Another example is strontium hafnate (SrHfO3), with a band gap of approximately 6.1 eV. The valence and conduction bands of HfS0.4Se1.6 are separated by approximately 1.35 eV. Hf3Ge has a band gap of 0 eV. It is a metal. How wide is the band gap in hafnium diselenide (HfSe2)? It's 1.13 eV. With a band gap of around 1.35 eV, Hf2Se3S is a semiconductor. KHfCuSe3 is known to have a band gap of around 1.3 eV. What is the band gap of NiHf2? It has none, as it is a metal. Ba1.764H2.529I is a wide-gap material whose band gap is approximately 3.1 eV. NH4H2PO4 is an insulator with a band gap of 6.8 eV. The band gap of H2 is approximately 15.0 eV.